Sr2MgWO6 is a wide-gap material whose band gap is about 3.6 eV. The band gap of MgF2 is 12.2 eV.